Dicalcium cuprate (Ca2CuO3) is a semiconductor whose bandgap is around 1.7 eV.

Na2Ca2(CO3)3 is characterized by a bandgap of approximately 6.05 eV.

CaNi2As2 is metallic, so its bandgap is 0 eV.

CaTa4O11 is a wide-gap material. Its bandgap is about 4.4 eV.